Values from experiment

Measurements on Fe (Im-3m, extrapolated to 0 K, from the liquid's surface tension) yield a mean surface energy of 2.475 J/m².